| Crystal | $E_g$ (eV) |
|---|---|
| CaNi2 | 0 |
| LiNiPO4 | 5.1 |
| ZrNi2Al | 0 |
| Ni21Zr8 | 0 |
| NiMoO4 (C2/m) | 2.2 |
| Li0.031Ni0.969O | 3.84 |
| CeNi2 | 0 |
| Ni3V2O8 | 2.29 |
| Ni2P | 0 |
| ThNi5 | 0 |